| Material | Band gap (eV) |
|---|---|
| Cu2BaSiSe4 | 2.62 |
| Rb1.54Cu0.77Ti7.23O16 | 2.35 |
| cuprous chloride | 3.4 |
| copper aluminum selenide | 2.67 |
| MnCu2GeSe4 | 1.48 |
| copper tantalum selenide | 2.35 |